The accepted value for the band gap of Ba₂Mn₂Sb₂O is 0.59 eV.

Eg(MnPS₃) = 3.0 eV.